The bandgap of YCo2 is 0 eV, as it is metallic.

UCo2Zn20 is a metal, with no bandgap.

Cobalt is a metallic conductor, and has no bandgap.

UCoSn has a bandgap of 0 eV. It is a metal.

E_g(cobaltous chloride) = 3.35 eV.

Co(SiP)3 has a bandgap of 1.46 eV.

Sc3CoC4 has a bandgap of 0 eV. It is a metal.

Co2Sc is a metallic conductor, and has no bandgap.

LaCo9Si4 is a metal (E_g = 0 eV).

Cobalt ditelluride (CoTe2) has no bandgap: it is a metal.